Ge2Sb2Te5 has a band gap of 0.5 eV. La4InSbS9 is a semiconductor whose band gap is around 2.07 eV. Going from Ce3Pt3Sb4 to Ca5Al2Sb6, the band gap rises from 0.08 eV to 0.5 eV. The band gap in YPtSb amounts to about 0.16 eV. RuSbTe possesses a band gap of 0.5 eV.